What is the band gap of TaB2? It has none, as it is a metal. CoTa2 is a metallic conductor, and has no band gap. How wide is the band gap in PbTa2V2O11? It's 2.24 eV. Ba2ScTaO6 has a 4.66 eV band gap.